Band gap
- NdNiO3: 0.2 eV
- Na2Nb4O11: 3.6 eV